Measured properties

Measurements on Co2Ti0.2V0.8Sn (Fm-3m) yield a unit cell of a = 6.014 Å.